formula	value (experimental) [°C]
VO2 (C2/m, nanostructure): Temperature (±0.1 °C) at which the M2 (C2/m; not VO2(B)) and M1 (P21/c) phases of unstrained VO2 have equal free energy, the triple point with rutile. Below it M1 has the lower free energy at zero stress	65
BaTiO3 (R3m): Temperature of the transition from rhombohedral to orthorhombic ferroelectric order with 10% of the Ba replaced by Sr (-80 °C in pure BaTiO3)	-80